[experimental] CdAl2S4 (I-4, powder, 300 K): Lattice constant c under 9.9 GPa of hydrostatic pressure, down from 10.085 Å at 1 atm: value = 9.664 A
[experimental] CeO2 (Fm-3m, powder): Zr–Ce nearest-cation distance around Zr on the Ce site in CeO2 with 10 mol% Zr (0.06 Å shorter than the Ce–Ce distance, given as 3.85 Å): value = 3.79 A
[experimental] Ce (Fm-3m): Lattice constant b of monoclinic C2/m alpha''-Ce (four-atom cell) at 8.3 GPa and room temperature: value = 3.145 A
[experimental] TiO2 (I41/amd, powder, 295 K): Mean Zr-O bond length (six O neighbours) around Zr on a Ti site in anatase with 1 mol% Zr, about 0.1 A longer than Ti-O in pure anatase: value = 2.047 A
[experimental] In2O3 (Ia-3, nanostructure): Mean first-shell Sn-O bond length around Sn substituting for In, averaged over both cation sites, at 8.6 cation % Sn in air-annealed In2O3 (In-O in the same sample is 2.179 A): value = 2.07 A
[experimental] P (R-3m, 295 K): Hexagonal stacking-axis lattice constant c of A7 phosphorus under 10.0 GPa of pressure at room temperature, measured on compression (smaller than the 9.010 A at 3.0 GPa): value = 8.604 A
[experimental] NbN (P63mc): Lattice constant c of NbN in the hexagonal anti-NiAs phase (delta-prime NbN, P63/mmc, two formula units per cell); the value of that phase itself, not a difference from wurtzite: value = 5.538 A
[experimental] In2O3 (Ia-3, film): Distance from Mo substituting for In in In2O3 (about 1% of cations) to its second shell of six In atoms, shorter than the host's In-In distance of 3.87 Å: value = 3.82 A
[experimental] TaPbSe2 (P-6m2, powder, 295 K): Lattice constant c (absolute value, not a change) of P-6m2 PbTaSe2 under a pressure of 0.06 GPa at room temperature, below its structural transition: value = 9.38 A
[experimental] TiO2 (I41/amd): Lattice constant b of TiO2 in the brookite structure (Pbca); anatase has a = 3.785 A and c = 9.514 A: value = 5.447 A
[experimental] La2O3 (Ia-3, powder): Lattice constant a of La2O3 in the hexagonal A-type phase (P-3m1, one formula unit per cell), the stable alternative to the cubic Ia-3 phase: value = 3.9381 A
[experimental] ZrO2 (P42/nmc, powder, 295 K): Lattice constant a (primitive tetragonal cell) of zirconia with 3 mol% Y2O3 under 12.4 GPa of hydrostatic pressure, down from 3.611 A at zero pressure: value = 3.549 A